Reported measurements

formula, source, ionisation energy [eV]
"AgCl (Fm-3m, film, 13 nm)", experimental, 7.4